Experimental results

Researchers measured Li11La12Fe3O28 (P4/mbm) and found that its unit cell is a = 13.24 Å, c = 7.5 Å, 12.2 Å³ per atom.
When V6C5 (P3112) is measured, the unit cell is a = 5.09 Å, c = 14.4 Å, 9.8 Å³ per atom.
When CuInSeS (I-42d) is measured, the unit cell is a = 5.62 Å.
Researchers measured Ba0.85Sr0.15MnO3 (R-3m, 9-layer polytype) and found that its unit cell is a = 5.64 Å, c = 20.89 Å.
When In2Co (Fddd) is measured, the unit cell is a = 5.28 Å, b = 9.4 Å, c = 17.85 Å, 18.5 Å³ per atom.
Researchers measured CaB2Ir2 (Fddd) and found that its unit cell is a = 5.88 Å, b = 9.26 Å, c = 10.73 Å, 14.6 Å³ per atom.
Researchers measured Cs2NbAgSe4 (Fddd) and found that its unit cell is a = 6.11 Å, b = 14.47 Å, c = 25.25 Å, 34.9 Å³ per atom.
When Ti0.5Hf0.5 (P63/mmc) is measured, the unit cell is a = 3.11 Å, c = 4.9 Å.
Researchers measured Mo4Er2Al3C3 (C2/c, powder, monoclinic i-MAX, 300 K) and found that its unit cell is a = 9.49 Å, b = 5.49 Å, c = 14.01 Å.
When Pr2Ni2Sn (Immm) is measured, the unit cell is c = 8.55 Å.
When Ca4P2O (I4/mmm) is measured, the unit cell is c = 15.1 Å.
Researchers measured Dy26Ru8In9 (P4/mbm, polycrystal) and found that its unit cell is c = 16.02 Å.